Hf3Ge is a metal, with no forbidden gap. It takes approximately 1.66 eV to lift an electron across the forbidden gap of HfS1.2Se0.8. HfZr2 has a forbidden gap of 0 eV. It is a metal. CsHfCuS3 exhibits a forbidden gap of about 1.7 eV. The forbidden gap of GaHf2 is 0 eV, as it is metallic. AsHfOs is metallic, so its forbidden gap is 0 eV.